- TiS3 (P21/m, nanostructure, UV-Vis-NIR absorption): band gap (lab-measured) 1.0 eV
- Pb2CrO5 (C2/m, film, spectral photoconductivity): band gap (lab-measured) 2.2 eV
- CdHg4Te5 (F-43m, standard empirical value, 295 K): band gap (lab-measured) 0.2 eV
- Zn3In2S6 (P3m1, powder, diffuse reflectance): band gap (lab-measured) 2.7 eV
- In2Se3 (R3m, alpha, layered rhombohedral (3R), photoluminescence): band gap (lab-measured) 1.4 eV
- KTbSe4 (P4/nbm, UV-vis reflectance): band gap (lab-measured) 1.6 eV
- ZnO (P63mc, film, optical reflectance and transmittance): band gap (lab-measured) 3.3 eV
- Zn0.12Mn0.88Ga2Se4 (I-4, temperature-dependent optical absorption, 0 K): band gap (lab-measured) 2.6 eV
- LiTaO3 (R3c, film, UV-Vis reflectance): band gap (lab-measured) 5.0 eV
- ScV0.4P0.6O4 (I41/amd, diffuse reflectance, 295 K): band gap (lab-measured) 3.6 eV
- YTaO4 (P2/c, powder, absorption edge and luminescence excitation): band gap (lab-measured) 5.1 eV
- CrSi2 (P6222): band gap (lab-measured) 0.3 eV
- Nb2SnO6 (C2/c): band gap (lab-measured) 2.4 eV
- Ni0.08Mg0.92O (Fm-3m, film, optical absorption): band gap (lab-measured) 4.8 eV
- La4Ge3S6O6 (R-3, powder, rhombohedral, hexagonal setting, UV-Vis diffuse reflectance, 300 K): band gap (lab-measured) 3.7 eV
- SrTiO3 (Pm-3m, perovskite): band gap (lab-measured) 3.3 eV
- K2Hg3(GeS4)2 (C2): band gap (lab-measured) 2.7 eV
- CeO2 (Fm-3m, fluorite, diffuse reflectance): band gap (lab-measured) 3.2 eV
- ZnPS3 (C2/m): band gap (lab-measured) 3.5 eV
- BiSCl (Pnma, experimental value quoted from Springer Materials): band gap (lab-measured) 1.9 eV
- AlIn3P4 (P63mc, cathodoluminescence, 300 K): band gap (lab-measured) 2.0 eV
- In0.159Ga0.841N (P63mc, 47 nm, spectroscopic ellipsometry, 295 K): band gap (lab-measured) 2.8 eV
- TePb (Fm-3m, film, 10 nm, Room-temperature photoluminescence peak, 300 K): band gap (lab-measured) 0.4 eV
- AlN (P63mc, film, wurtzite, spectroscopic ellipsometry): band gap (lab-measured) 6.0 eV